Gap
- RbSn2Br5: 3.08 eV
- rubidium bromide: 7.4 eV
- Cs3Bi2Br4.44I4.56: 2.13 eV
- Cs2Sn0.5Ti0.5Br6: 1.82 eV